The energy gap in PbBiO2Cl amounts to approximately 2.55 eV.

With an energy gap of 1.7 eV, Cu2PbO2 is a semiconductor.

The energy gap of Pb9As4S15 (1.6 eV) is narrower than that of Pb5(VO4)3Cl (2.99 eV).

What is the energy gap of Pb3Y? It has none, as it is a metal.

The valence and conduction bands of lead fluorochloride (PbClF) are separated by 5.2 eV.